NaOsO3
Bandgap: 0.1 eV

Na3Si17
Bandgap: 0 eV

Rb3Na(MoO4)2
Bandgap: 4.84 eV

NaSbO3
Bandgap: 3.6 eV